Table 9. Forbidden gap of some solids
Material	Eg (eV)
YZnAsO	1.9
chromium(III) oxide	3.4
ZnBaOS	3.9
Ag₂Ta₄O₁₁	3.9
bismuth tetroxide (BiO₂)	2.0
potassium triniobate	3.7
strontium pyroniobate	3.9
Ga1.2In0.8O3	3.82
Sr₂WO₅	4.0
SnB₂O₃F₂	5.1